Values from experiment

As measured, CeC2 (I4/mmm, powder, for Ce, 5 K) is found to have an ordered moment of 1.7 μB.

Fe2P (P-62m, the largest, at the site with five P neighbours, by neutron diffraction, for Fe) was studied experimentally, and its ordered moment equals 2.2 μB.

Fe2As (P4/nmm, on the Fe site with the larger moment, for Fe) was studied experimentally, and its ordered moment equals 2 μB.

KCrS2 (R-3m, powder, for Cr) was studied experimentally, and its ordered moment equals 3 μB.

As measured, CaNiGe2O6 (C2/c, powder, for Ni, 1.4 K) is found to have an ordered moment of 2.1 μB.

As measured, NdFeAsO (P4/nmm, at 0.3 K, by neutron diffraction, on a powder, for Nd) is found to have an ordered moment of 1.6 μB.

Cu(NCS)2 (P-1, at 1.4 K, by neutron diffraction, on a powder, for Cu) was studied experimentally, and its ordered moment equals 0.3 μB.

As measured, CoPd3 (Fm-3m, for Pd) is found to have an ordered moment of 0.45 μB.

UGa2 (P6/mmm, give or take 0.2, by neutron diffraction, on a powder, for U) was studied experimentally, and its ordered moment equals 3 μB.

As measured, Ca0.85Sr0.15CuO2 (P4/mmm, for Cu) is found to have an ordered moment of 0.51 μB.

NpSb (Fm-3m, by neutron diffraction, on a polycrystal, for Np) was studied experimentally, and its ordered moment equals 2.5 μB.

YbMnO3 (P63cm, powder, hexagonal, for Yb, 1.35 K) was studied experimentally, and its ordered moment equals 1.1 μB.